Sr₂ZnGe₂OS₆ and Ca₂CdTeO₆ have band gaps of 3.3 and 3.9 eV, respectively. With a band gap of 3.8 eV, K₂SrTa₂O₇ is a wide-gap material. The band gap of LiNiO₂ is approximately 0.4 eV. The valence and conduction bands of H₄Pb₃C₄Br₄O₄ are separated by 3.71 eV. Ba₃ScInO₅Cu₂S₂ is characterized by a band gap of 2.41 eV.